Consider K2TeBr6, which has a bandgap of 2.17 eV. Another example is K7TaAs4, with a bandgap of approximately 1.8 eV.